| Compound | E_g (eV) |
|---|---|
| Ba2La2Zn(WO6)2 | 3.75 |
| BaMgF4 | 9.5 |